{"formula": "TaTe2 (C2/m): Te content x in TaSe2-xTex at which the monoclinic (C2/m) distortion of TaTe2 first shows in quenched crystals (Se replacing 25% of the Te); the distortion grows with more Te, and crystals with more Se (x = 1) are undistorted trigonal 1T", "source": "lab-measured", "value [Te atoms per formula unit]": 1.5}